For Na₂In₂GeSe₆, the forbidden gap is 2.47 eV.

Ti₂InN is a metallic conductor, and has no forbidden gap.

With a forbidden gap of 1.98 eV, Ga0.2In1.8Se3 is a semiconductor.

In₄Te₃ is known to have a forbidden gap of 0.48 eV.

CsCdInTe₃ is a semiconductor whose forbidden gap is approximately 1.78 eV.

Consider Ga0.6In0.4Sb, which has a forbidden gap of approximately 0.4 eV.

Al0.08In1.92Se3 exhibits a forbidden gap of 1.8 eV.

How wide is the forbidden gap in CuGa0.95In0.05S2? It's 2.41 eV.

What is the forbidden gap of LiInTe₂? It is around 1.5 eV.

LaInPt is a metal, with no forbidden gap.